Reported measurements

Q: What unit cell has been measured for H4CN2O (P-421m, 100 K)?
A: a = 5.576 Å, c = 4.692 Å, 9.12 Å³ per atom.

Task: give the experimental result for KNaNdNbO5 (P4/nmm, powder, 295 K).
Answer: unit cell a = 5.737 Å, c = 8.242 Å

Task: give the experimental result for CoNbF6 (R-3, powder).
Answer: unit cell a = 5.351 Å

Q: What unit cell has been measured for Ru (P63/mmc, hexagonal close-packed)?
A: a = 2.706 Å.